formula	value (measured) [A]
AgBr (Fm-3m): Cubic lattice constant a of rocksalt AgBr under a pressure of 3.9 GPa, down from 5.7721 A at zero pressure	5.6344
Pt (Fm-3m): Change of the second-to-third layer spacing from the bulk value at the clean (1x2) missing-row reconstructed Pt(110) surface (negative: contraction; uncertainty 0.08 A)	-0.11
Cu (Fm-3m, polycrystal): Spacing of the (111) planes (the cubic lattice constant divided by √3) of fcc Cu with 2 wt.% (about 12.5 at.%) Be in solid solution. Dissolved Be contracts the lattice: the spacing rises to 2.0809 Å in the same alloy once ageing has precipitated Be out of the Cu matrix	2.0642
AlPO4 (P3121): Lattice constant c of low-cristobalite AlPO4 (C2221, 4 formula units per cell), the value itself and not a difference; berlinite (3 formula units per cell) has a = 4.944 A and c = 10.950 A	6.999
MgB2 (P6/mmm, powder, 16 K): Mg-B bond length in the (0001) MgB2/AlB2 superlattice with one Mg plane alternating with one Al plane (n = 1, ordered MgAlB4), at 16 K	2.471
C22H14 (P-1, powder): Lattice constant c (longest axis) of pentacene at 1.99 GPa hydrostatic pressure, down from 14.615 A at ambient pressure	14.118
FeSe2 (Pnnm, 116 K): Lattice constant c (Pnnm) at 116 K under 3.64 GPa, the cold end of a cooling run at nearly constant pressure (3.5501 A at 197 K and 3.68 GPa; the change on cooling is within uncertainty)	3.5512
Mn3Ga (P63/mmc, polycrystal, 300 K): Room-temperature lattice constant a of Mn3Ga in the tetragonal D022 (I4/mmm) structure instead of the hexagonal P63/mmc one	3.909